Lithium manganate (LiMn2O4) has a 1.2 eV band gap.

What is the band gap of GeFe2O4? It is 2.3 eV.